Experimental results

| compound | value [eV], lab-measured |
|---|---|
| CsI (Pm-3m, film, 78 K): Hydrostatic deformation potential of the first (lowest, s-like conduction band) exciton peak at 78 K, from its linear shift under a few kbar; negative means the peak rises in energy on compression | -2.1 |
| CuBr (F-43m): Hydrostatic (volume) deformation potential dE0/dlnV of the lowest direct gap of zincblende CuBr; negative means the gap narrows as the volume expands. This is the volume term only, not a biaxial (001) coefficient, and leaves out the shear splitting of the valence band | -0.3 |